Table 3. Band-gap energy of some solids
Material	$E_g$ (eV)
La2O3	6.0
Ba3Sc2Cu2S2O5	3.27
BaNbO(IO3)5	3.64
Sn0.97Ni0.03O2	3.76